[experimental] GaN (P63mc, film): Miscibility limit of P in GaN1-xPx layers grown by gas-source MBE at 750 C: phase separation (a GaP-rich GaPN phase) appears above this P fraction. A growth limit, not an equilibrium solubility: value = 1.5 % P on the N site